It takes around 2.45 eV to lift an electron across the band gap of Na2FeH4C5(N2O)3.

It takes around 0.5 eV to lift an electron across the band gap of K0.8Fe1.6Se2.